Laboratory data

When PbO (Pbcm, orthorhombic beta) is measured, the band gap is 2.5 eV.
Researchers measured SiC (P63mc, an indirect gap, less the exciton's binding energy, at 4.2 K, by photoluminescence) and found that its band gap is 3.02 eV.
When SnS0.22Se0.78 (Pnma, diffuse reflectance) is measured, the band gap is 0.98 eV.
When MnO2 (P42/mnm, powder) is measured, the band gap is 0.26 eV.